Table 4. Band gap of some solids
Material	Eg (eV)
Sr2TaInO6	3.84
RuSiTa	0